KH8O4F (P21/c) | measured | unit cell 10.7 Å³ per atom
LiYO2 (P21/c) | measured | unit cell a = 6.12 Å, b = 6.19 Å, c = 6.2 Å